E_g(CuAlGaO₄) = 1.87 eV.

CsCu₅Se₃'s forbidden gap is 1.4 eV.

CeCu₂Ge₂ is a metal, with no forbidden gap.

What is the forbidden gap of CuPd? It has none, as it is a metal.

EuScCuS₃ and Cu1.97Zn0.98Ge0.09Si0.93Se4 have forbidden gaps of 1.63 and 2.04 eV, respectively.

Rb1.54Cu0.77Ti7.23O16 is a semiconductor with a forbidden gap of approximately 2.35 eV.

U₃Cu₃Sn₄ has no forbidden gap: it is a metal.

For Rb₂CuCl₂Br₂, E_g = 1.88 eV.

It takes approximately 1.95 eV to lift an electron across the forbidden gap of Cu₂I₂Se₆.